The band gap is 2.1 eV in GaAs0.4P0.6, against 2.03 eV in magnesium silicon phosphide (MgSiP2).